Band gap
- Zn2NBr: 3.28 eV
- ZnCN2: 4.32 eV